KCa2Fe4As4F2
Gap: 0 eV

InF3
Gap: 8.2 eV

Sr2TiO3F2
Gap: 3.36 eV

TiOF2
Gap: 2.97 eV

NaSb3F10
Gap: 5.0 eV

NbO2F
Gap: 3.2 eV